Table 6. Band gap of some solids
Material	$E_g$ (eV)
antimony sulfide bromide	2.22
manganese thiogallate	3.47
Na₂Zn₂S₃	3.6
Y₄GaSbS₉	2.06